Table 6. Band gap of some solids
Material	E_g (eV)
RhI₃	1.2
I	1.3
La₃Ge₂S₈I	3.1
Cs2SnI5.28Cl0.72	1.38
Ba1.8H2.6I	3.1
TlI	2.8